Table 9. Band gap of some solids
Material	$E_g$ (eV)
MgTi2(PO5)2	3.37
CdO	0.84